## C14H18CoN2O5 (P1, 210 K)
Lab-measured results
unit cell: 11.38 Å³ per atom

## Zr0.504Al0.496Ru (Pm-3m)
Lab-measured results
unit cell: a = 3.098 Å

## NaV3H6S2O14 (R-3m, 217 K)
Lab-measured results
unit cell: a = 7.278 Å, c = 16.83 Å, 9.90 Å³ per atom

## C6H7O3N3F (P-1, 100 K)
Lab-measured results
unit cell: 9.22 Å³ per atom

## Sr3BiN (Pm-3m, powder)
Lab-measured results
unit cell: a = 5.207 Å

## CdH5C4N2ClO3 (P21/c, 293 K)
Lab-measured results
unit cell: 11.52 Å³ per atom

## LiFe0.4Mn1.6O4 (Fd-3m)
Lab-measured results
unit cell: a = 8.252 Å

## MnFeCoSi (F-43m, film, 18 nm, 295 K)
Lab-measured results
unit cell: a = 5.646 Å

## Sb2O3 (Pccn, powder, beta, orthorhombic valentinite, 20 K)
Lab-measured results
unit cell: a = 4.891 Å, b = 12.43 Å, c = 5.406 Å

## Mn0.47Zn0.53SiN2 (Pna21, wurtzite-type superstructure, orthorhombic, 293 K)
Lab-measured results
unit cell: a = 5.261 Å, b = 6.357 Å, c = 5.043 Å

## Zn0.875Mg0.125O (P63mc, wurtzite, 298 K)
Lab-measured results
unit cell: a = 3.251 Å

## BaC2 (I4/mmm, powder)
Lab-measured results
unit cell: a = 4.394 Å, c = 7.125 Å

## Ba0.7Sr0.3LiF3 (Pm-3m)
Lab-measured results
unit cell: a = 3.96 Å

## CrSeS (P-3m1)
Lab-measured results
unit cell: c = 5.78 Å

## NaH2ClO5 (C2/c)
Lab-measured results
unit cell: 12.36 Å³ per atom

## KSb2F7 (P21/c)
Lab-measured results
unit cell: 16.87 Å³ per atom